For ScPdSi, the band gap is zero.

The band gap in GdScS3 amounts to 2.1 eV.

CeScO3 possesses a band gap of 2.91 eV.

Sr2ScO3F has a 5.38 eV band gap.

Re24Sc5 is a metallic conductor, and has no band gap.

B12Sc has a band gap of 0 eV. It is a metal.

ZnSc2Se4 possesses a band gap of around 1.35 eV.

What is the band gap of ScRh2? It has none, as it is a metal.

NaScTe2 has a 1.2 eV band gap.

FeSb2Te (E_g = 0.27 eV) is a narrow-gap material.